Measured properties

composition, source, spin stiffness [meV Å²]
"AlNi3 (Pm-3m, at low temperatures, from the magnetisation's fall on warming, on a polycrystal)", measured, 69.6